Manganese germanium nitride exhibits a bandgap of 2.5 eV.

Y3Si5N9O exhibits a bandgap of 4.0 eV.